Going from SiSn₂S₄ to CsSbS₆, the bandgap rises from 2.0 eV to 2.25 eV. The valence and conduction bands of LaS0.108Se0.892F are separated by 2.23 eV. Cu2ZnSnS1.84Se2.16 is known to have a bandgap of approximately 1.27 eV.